formula	unit cell (experimental)
Tm4Zn5Ge6 (Cmc21)	a = 4.19 Å, b = 18.41 Å, c = 15.105 Å, 19.42 Å³ per atom
AgGaS2 (I-42d)	a = 5.74 Å, c = 10.27 Å